Hafnium mononitride (HfN) is metallic, so its energy gap is 0 eV.

Take the energy gap of HfGeTe₄ to be 0.6 eV.

The conduction band of Hf0.3Ti0.7Se2 lies about 0.1 eV above its valence band.

For Hf₂Se₃S, the energy gap is approximately 1.35 eV.

Hafnium nickel stannide has an energy gap of around 0.49 eV.

HfRe₂ has no energy gap: it is a metal.

What is the energy gap of Pd₂HfAl? It has none, as it is a metal.

What is the energy gap of BaHf0.057Zr0.943S3? It is approximately 1.87 eV.

Hf₅Re₂₄ has no energy gap: it is a metal.

For hafnium chloronitride (HfNCl), E_g = 3.5 eV.